By experiment, one obtains for LaCoPO (P4/nmm, powder) a unit cell of a = 3.968 Å, c = 8.378 Å.
Measurements on CdI2O6 (P212121) yield a unit cell of a = 5.582 Å, b = 5.856 Å, c = 17.47 Å, 15.86 Å³ per atom.
Measurements on Pb7Cl2F12 (P-6) yield a unit cell of a = 10.267 Å, c = 3.984 Å, 17.32 Å³ per atom.
Measurements on Ag0.82Sb0.82Cd0.36S2 (C2/c, 295 K) yield a unit cell of b = 4.395 Å.
Measurements on ZnH2SO5 (C2/c) yield a unit cell of 9.83 Å³ per atom.
Measurements on CaTiSiO5 (P21/c, 300 K) yield a unit cell of a = 6.556 Å.
Measurements on NdHSe (P63/mmc) yield a unit cell of a = 3.987 Å.
By experiment, one obtains for TaCu3S4 (P-43m, powder) a unit cell of a = 5.519 Å.
By experiment, one obtains for Ca3Ru2O7 (Cmc21, orthorhombic double-layered perovskite (Ruddlesden-Popper n=2), c, setting, 4.5 K) a unit cell of c = 19.49 Å.
Measurements on EuCr2As2 (I4/mmm, powder, ThCr2Si2-type tetragonal, 300 K) yield a unit cell of a = 3.893 Å, c = 12.872 Å.
By experiment, one obtains for NaCrTe2 (P-3m1, powder) a unit cell of a = 4.005 Å.
By experiment, one obtains for Hf3Mn2Ga6 (Pmmn) a unit cell of a = 5.376 Å, b = 8.699 Å, c = 7.704 Å, 16.38 Å³ per atom.
Measurements on C6H8O5N5Cl (P-1, 298 K) yield a unit cell of 11.60 Å³ per atom.
Measurements on Na2Ga6Te10 (R32, powder, filled beta-Mn type, Na2Ga6Te10 type, hexagonal setting, 295 K) yield a unit cell of a = 14.618 Å, c = 17.788 Å.
By experiment, one obtains for Li3B7O12 (P-1) a unit cell of 9.35 Å³ per atom.
By experiment, one obtains for YPt3 (Pm-3m) a unit cell of a = 4.069 Å.